Values from experiment

By experiment, one obtains for PrFe4As12 (Im-3, filled skutterudite, LaFe4P12 type, 0 K) a saturation moment per atom of 0.1176 μB.